| compound | unit cell, measured |
|---|---|
| Ca5P12Ir19 (P-62m) | a = 12.577 Å, c = 3.954 Å, 15.05 Å³ per atom |
| GdMn2 (Fd-3m, powder) | a = 7.745 Å |